Experimental results

When YbVO3 (Pnma, of the V moments, by diffraction, heat capacity and magnetisation, on a polycrystal, for V) is measured, the Néel temperature is 104 K. When CrSb (P63/mmc) is measured, the Néel temperature is 703 K.